The bandgap of CeS is 0 eV, as it is metallic.

How wide is the bandgap in Cd₄GeS₆? It's 2.52 eV.

It takes 1.46 eV to lift an electron across the bandgap of ZrSSe.

Na₃VS₄ is a semiconductor. Its bandgap is 2.1 eV.